Table 5. Band gap of some solids
Material	$E_g$ (eV)
CeFe₉Si₄	0
iridium trisilicide (IrSi₃)	0
Tl₂SiS₃	2.6
TbCo₉Si₄	0